Reported measurements

composition & method & value [bar/K] \\
\hline
Au (Fm-3m): Slope dP/dTm of gold's melting line, the hydrostatic pressure needed to raise the melting point by 1 K, from a linear fit to melting points measured between 1 and about 2000 bar; positive means that the melting point rises under compression & experiment & 178 \\
Ag (Fm-3m): Pressure needed to raise the melting temperature of silver by one kelvin, dP/dTm (positive: the melting point rises with pressure), as measured by Kennedy and Newton in 1963 & experiment & 181.8 \\